Table 8. Gap of some solids
Material	Eg (eV)
BaZnBO3F	5.56
ZnGa6Pb5S15	2.32
CsZnDyTe3	2.12
ZnCu1.6Ag0.4SnSe4	0.95